| Compound | Band gap (eV) |
|---|---|
| CsCdTmTe3 | 2.01 |
| CsSnCl2.7Br0.3 | 2.71 |
| CsSn2Br5 | 3.3 |
| Cs2HgSn3S8 | 2.72 |
| CsPb2Cl1.77Br3.23 | 3.91 |
| CsNiI3 | 1.47 |
| Cs4HgSe4HO0.5 | 1.7 |
| Cs2AgF4 | 2.2 |
| Cs3Bi1.34Sb0.66Br9 | 2.49 |
| CsVO3 | 3.1 |